Band-gap energy
- samarium niobate (SmNbO4): 4.95 eV
- Al2SiO5: 9.4 eV
- strontia (SrO): 5.8 eV
- Cd0.5Ca0.5O: 2.83 eV
- magnesium titanium trioxide: 3.7 eV
- Sr3Ti2O5F4: 3.51 eV